What is the gap of Bi₅O₇I? It is 2.59 eV.

CaLa₄Ti₄O₁₅ ($E_g$ = 3.79 eV) is a wide-gap material.